The band gap of KSr4B3O9 is 3.91 eV. Take the band gap of Sr5Nb4O15 to be approximately 4.04 eV. How wide is the band gap in Li2SrSnS4? It's 3.1 eV. Take the band gap of strontium metaniobate to be approximately 4.18 eV. The band gap of Sr(RuO3)2 is around 0.4 eV. With a band gap of about 3.61 eV, Sr18Ge9O5S31 is a wide-gap material.